Cu2FeSnSe4 (I-42m, nanostructure, UV-vis absorption) | measured | band gap 1.16 eV
GeV4S8 (Imm2, orthorhombic, antiferromagnetic low-temperature phase, optical conductivity from reflectivity) | measured | band gap 0.47 eV
Cu1.9Ag0.1CdSnS4 (I-42m, film, external quantum efficiency onset of a solar cell) | measured | band gap 1.41 eV
SnS (Pnma, film, orthorhombic, optical absorption, 300 K) | measured | band gap 1.2 eV
CeErS3 (Pnma, diffuse reflectance) | measured | band gap 1.3 eV
ZnO (P63mc, film) | measured | band gap 3.3 eV
KTaO3 (Pm-3m, spectroscopic ellipsometry, 295 K) | measured | band gap 3.55 eV
CrCl3 (C2/m, film, 1 layer, scanning tunnelling spectroscopy, 4.3 K) | measured | band gap 2.68 eV
CaTa4O11 (P6322, optical transmission) | measured | band gap 4.5 eV
AgBiSeO (P4/nmm, powder, diffuse reflectance) | measured | band gap 0.95 eV
Cs2FeP2Se6 (P21/c, powder, diffuse reflectance, 295 K) | measured | band gap 2.02 eV
Li2SrSnS4 (I-42m, powder, optical absorption edge) | measured | band gap 3.1 eV